Table 1. Band gap of some solids
Material	$E_g$ (eV)
ScPdSi	0
Fe3Sc2Si5	0